Lu2O3 is characterized by a band gap of 5.5 eV. E_g(YPO4) = 8.1 eV. The accepted value for the band gap of TaAgSe2O7 is 3.55 eV. LaSO's band gap is approximately 2.56 eV. With a band gap of 2.0 eV, TbO2 is a semiconductor. For Y4O4Se2.83, E_g = 1.28 eV. La3Ir3O11 has a 0.06 eV band gap. With a band gap of approximately 2.0 eV, BiO2 is a semiconductor. Lu0.5Sc0.5FeO3 is a semiconductor. Its band gap is 1.75 eV. WO2Cl2 is known to have a band gap of 2.8 eV.